For KGd(WO4)2, E_g = 4.3 eV. K2PtI6 is characterized by a gap of approximately 1.36 eV. The conduction band of KSb5S8 lies about 1.82 eV above its valence band. CeIr2Si2 has no gap: it is a metal.